Calcium stannate (CaSnO3) is a wide-gap material with a band gap of around 4.4 eV. Consider SnZr0.58Ti0.42Se3, which has a band gap of 0.78 eV.